How wide is the band gap in Ca2.5Sr0.5Ti2O7? It's 3.9 eV. NaTePO5 is a wide-gap material. Its band gap is 3.83 eV. It takes approximately 0.12 eV to lift an electron across the band gap of hexavanadium tridecaoxide. Another example is Bi2CrO6, with a band gap of approximately 2.05 eV.